SnSe0.87S0.1I0.03
Band gap: 0.93 eV

CsZnErSe3
Band gap: 2.63 eV

KAg3Se2
Band gap: 1.0 eV

Ag8SnSe6
Band gap: 0.82 eV